Zn2TiO4 is a wide-gap material. Its bandgap is about 3.44 eV. What is the bandgap of La5Ti2CuS5O7? It is 1.9 eV. Ti6Sn5 has a bandgap of 0 eV. It is a metal. Ti0.9375V0.0625O2's bandgap is around 2.91 eV.